Experiment gives Y2O3 (Ia-3, film, cubic (fcc), polycrystalline) a static permittivity of 14.

Experiments find that NaI (Fm-3m, 4.2 K) has a static permittivity of 6.6.

Experiments find that MgZrTa2O8 (P2/c) has a static permittivity of 23.

Experiments find that ErTiTaO6 (Pbcn, 96% dense) has a static permittivity of 21.